| Compound | $E_g$ (eV) |
|---|---|
| UMn2 | 0 |
| UFe4P12 | 0.05 |
| Pd2SnU2 | 0 |
| UNi2Ge2 | 0 |
| UAu2In | 0 |
| UPt2Sn | 0 |